Pr2TeO2 is a semiconductor. Its band gap is about 2.6 eV.

The valence and conduction bands of Sc2O3 are separated by 6.0 eV.

La4Se3O4 possesses a band gap of approximately 1.89 eV.

With a band gap of about 4.0 eV, Ta2O5 is a wide-gap material.

Bi4B2O9's band gap is 3.02 eV.

Consider NaNbO3, which has a band gap of approximately 3.4 eV.

With a band gap of 3.5 eV, Na2Ti6O13 is a wide-gap material.

The band gap of AgScO2 is 3.8 eV.

KNb3O8 possesses a band gap of about 3.7 eV.

NiCr2O4's band gap is about 1.8 eV.